CeTiGe
Band gap: 0 eV

CeRu2Ge2
Band gap: 0 eV

CeMg
Band gap: 0 eV

Cs2NaLu0.995Ce0.005Br6
Band gap: 6.46 eV

CeRuSi
Band gap: 0 eV

CeRhAl4Si2
Band gap: 0 eV